Some typical values of the forbidden gap are 3.5 eV for CuYO₂, 7.2 eV for yttrium oxyfluoride, 5.6 eV for yttrium sesquioxide (Y₂O₃), 1.14 eV for yttrium sesquichloride (Y₂Cl₃), 0 eV for YPtIn, 0 eV for YGa₂, 0 eV for Pt₂Y₃, 0.72 eV for Cu₃YTe₃, 6.6 eV for yttrium gallium garnet (Y₃Ga₅O₁₂) and 2.38 eV for MgY₂S₄.